| Compound | $E_g$ (eV) |
|---|---|
| InCuSeS | 1.2 |
| CuN3 | 4.17 |
| CuGe2Hf | 0 |
| CuIr2S4 | 0.15 |